The band gap is 2.12 eV for Nd₄InSbS₉, 0 eV for neodymium(II) oxide, 2.65 eV for neodymium(III) sulfide (Nd₂S₃), 0.2 eV for NdNiO₃, 3.8 eV for neodymium gallate, 2.6 eV for NdSF, 4.54 eV for RbNdTa₂O₇, 3.72 eV for NdVO₄ (zircon), 0 eV for NdOs₄As₁₂ and 21.58 eV for neon (Ne).